CrSbS3 has a band gap of 0.9 eV. What is the band gap of Bi1.1Sb0.9Te2S? It is approximately 0.36 eV. The band gap is 0.6 eV in AgSb0.3Bi2.7S5, against 0.27 eV in Mg3Sb1.4Bi0.6. Na3Sb is a semiconductor with a band gap of about 1.1 eV. Mg3Sb2 is a semiconductor whose band gap is around 0.82 eV. Ca5Al2Sb6 has a 0.5 eV band gap. The band gap in Ga0.832In0.168As0.134Sb0.866 amounts to about 0.56 eV. Eg(KSb) = 0.9 eV. Cs3Bi0.96Sb1.04Br9 exhibits a band gap of 2.47 eV.